Experiments find that Hg0.95Fe0.05Se (F-43m) has a unit cell of a = 6.063 Å.
Experiments find that YClO (P4/nmm, powder) has a unit cell of a = 3.895 Å, c = 6.584 Å.
Experiment gives KLuS2 (R-3m, 301 K) a unit cell of a = 3.949 Å, c = 21.871 Å, 24.61 Å³ per atom.
Experiment gives TmMn6Ge6 (P6/mmm) a unit cell of a = 5.219 Å, c = 8.139 Å.
Experiments find that LiFeMo2O8 (P-1, 173 K) has a unit cell of 13.14 Å³ per atom.
Experiment gives NaHoS2 (R-3m, 293 K) a unit cell of a = 3.954 Å, c = 19.837 Å, 22.39 Å³ per atom.
Experiments find that KBS2 (R-3c) has a unit cell of a = 15.52 Å, c = 8.424 Å, 24.41 Å³ per atom.
Experiment gives Ba(CrAs)2 (I4/mmm, powder) a unit cell of a = 3.967 Å, c = 13.621 Å.
Experiment gives Rb2ZrCl6 (Fm-3m) a unit cell of a = 10.178 Å, 29.29 Å³ per atom.
Experiments find that YbS2 (P4/nmm) has a unit cell of a = 3.842 Å, c = 7.747 Å, 19.06 Å³ per atom.
Experiments find that CsScB4H16 (P21/c, 293 K) has a unit cell of 11.51 Å³ per atom.
Experiment gives AgF2 (Pbca) a unit cell of a = 5.101 Å, b = 5.568 Å, c = 5.831 Å, 13.80 Å³ per atom.
Experiments find that K(FeAs)2 (I4/mmm) has a unit cell of c = 13.88 Å.
Experiments find that H8C2BrN (C2/c) has a unit cell of 10.53 Å³ per atom.
Experiment gives SmAl2Pd5 (I4/mmm) a unit cell of a = 4.136 Å.
Experiments find that ReOF4 (C2/c) has a unit cell of a = 19.01 Å, b = 5.57 Å, c = 14.72 Å.